The band gap is 2.45 eV for C4H4N6O5 and 5.33 eV for Zn2BHO4.